Values from experiment

composition, source, unit cell
"CeCuTeO (P4/nmm, 153 K)", experimental, c = 9.31 Å
"Co1.56Ni1.44V2O8 (Cmce, 20 K)", experimental, "a = 5.98 Å, b = 11.44 Å, c = 8.27 Å"
CdAu (Pm-3m), experimental, a = 3.32 Å
"DyMnO3 (Pnma, 295 K)", experimental, c = 5.28 Å
La2Li0.5Cu0.5O4 (I4/mmm), experimental, "a = 3.72 Å, c = 13.16 Å"
BaFeF4 (Cmc21), experimental, c = 5.83 Å
BaY2ZnO5 (Pnma), experimental, "a = 12.32 Å, b = 5.71 Å, c = 7.07 Å, 13.8 Å³ per atom"
H7C3N6Cl (C2/m), experimental, 9.8 Å³ per atom
"LiNdEuH2O2 (I4/mmm, powder, K2NiF4-type tetragonal)", experimental, "a = 3.59 Å, c = 13.03 Å"
"Mn6Ni16Si7 (Fm-3m, powder, Mg6Cu16Si7-type cubic G-phase, 298 K)", experimental, a = 11.15 Å
"Mg0.95Fe0.05SiO3 (Pnma, 290 K)", experimental, b = 6.9 Å
Cs3AlAs2 (P21/c), experimental, 40.4 Å³ per atom